For SrAlSiH, the band gap is 0.63 eV.

With a band gap of approximately 6.36 eV, KSrCO₃F is an insulator.

Sn(IO₃)₄ is a wide-gap material with a band gap of 3.96 eV.

E_g(SnS0.3Se0.7) = 0.91 eV.